compound	melting point (measured) [K]
CH5NO2 (Pc)	393
BrF5 (Pnma)	211.8